The band gap is 6.19 eV for BaAl2B2O7 and 4.0 eV for K3Ta3B2O12.